Cs₃Bi₂Cl₉ is a wide-gap material whose gap is around 3.28 eV.

Consider BiSBr, which has a gap of 1.88 eV.